What is the gap of Lu₂NiMnO₆? It is 1.56 eV.

The gap of LuRuB₂ is 0 eV, as it is metallic.

LuMo₆S₈ has a gap of 0 eV. It is a metal.

Lu is a metal, with no gap.